Measured properties

Experiments find that Tl2Ba2CuO6 (I4/mmm) has a unit cell of a = 3.87 Å, c = 23.24 Å.

Experiment gives MgH4C4O6 (C2/c, 293 K) a unit cell of 9.47 Å³ per atom.

Experiment gives H9C2IN2 (Pbca, 123 K) a unit cell of a = 8.138 Å, b = 8.626 Å, c = 16.785 Å, 10.52 Å³ per atom.

Experiments find that MgSiO3 (Pbca) has a unit cell of a = 5.181 Å, b = 18.251 Å, c = 8.814 Å, 10.42 Å³ per atom.

Experiments find that TiCu2In (Fm-3m) has a unit cell of a = 6.228 Å.

Experiment gives Cs3NdCr3O12 (C2/c) a unit cell of 18.92 Å³ per atom.

Experiments find that Sr3NiRhO6 (R-3c, ceramic, K4CdCl6-derived rhombohedral, hexagonal setting) has a unit cell of a = 9.588 Å, c = 11.061 Å.

Experiment gives Li2CO3 (C2/c, powder, 298 K) a unit cell of a = 8.361 Å, b = 4.977 Å, c = 6.196 Å.

Experiment gives LuCoC2 (Amm2, powder, 295 K) a unit cell of a = 3.421 Å, b = 4.488 Å, c = 5.989 Å.

Experiments find that SmFe0.75Ni0.25AsO (P4/nmm, 295 K) has a unit cell of a = 3.952 Å, c = 8.387 Å.

Experiment gives RbCuC2 (P4/mmm, powder, 10 K) a unit cell of a = 4.431 Å, c = 4.934 Å.

Experiment gives Li2CuSn (F-43m) a unit cell of a = 6.282 Å, 15.49 Å³ per atom.

Experiment gives Cu2FeSnS4 (I-42m, powder, tetragonal stannite) a unit cell of c = 10.751 Å.

Experiment gives Cs1.99Sn0.99In0.01I5.98 (Fm-3m, doped, cubic vacancy-ordered double perovskite) a unit cell of a = 11.65 Å.

Experiments find that GdGaCo (Pnma) has a unit cell of a = 6.982 Å, b = 4.433 Å, c = 7.152 Å, 18.45 Å³ per atom.

Experiments find that CsMnH4O2F4 (C2) has a unit cell of 12.92 Å³ per atom.